GeIrZr is a metallic conductor, and has no band gap.

Li2Mg2Ge2S6 exhibits a band gap of about 3.18 eV.

The accepted value for the band gap of Ba3GeS5 is 3.0 eV.

PtGe2 has a band gap of 0 eV. It is a metal.

GePdYb is a metallic conductor, and has no band gap.

Hf5Ge3 is a metal (Eg = 0 eV).